With a band gap of 1.39 eV, Pb10Ag3Sb11S28 is a semiconductor.

Ag6PS5Cl possesses a band gap of 2.01 eV.